Take the band gap of Y₃Al₅O₁₂ to be around 6.5 eV. The valence and conduction bands of (Al0.11Ga0.89)2O3 are separated by around 4.88 eV. TbO₂ and Ba₂CoWO₆ have band gaps of 2.0 and 2.46 eV, respectively.